Bi4Ge3O12 possesses a bandgap of 4.1 eV.

The accepted value for the bandgap of BeO is around 10.6 eV.

Cu2PbO2 is characterized by a bandgap of approximately 1.7 eV.

The bandgap of MgSn(OH)6 is 4.09 eV.

The conduction band of ZrTiO4 lies 3.65 eV above its valence band.

Sr2ZnO2Cl2 and ScPO4 have bandgaps of 3.66 and 7.2 eV, respectively.

Cr2O3 has a bandgap of around 3.4 eV.

The accepted value for the bandgap of PbSeO4 is approximately 4.3 eV.

Dy4O4Se3 exhibits a bandgap of approximately 1.32 eV.